Consider AgGaO2 (β), which has a band gap of 2.18 eV.

With a band gap of 2.65 eV, Zn0.51Ga0.49N0.49O0.51 is a semiconductor.

Ga4SnS7's band gap is around 3.1 eV.

With a band gap of approximately 5.7 eV, Gd3Ga5O12 is an insulator.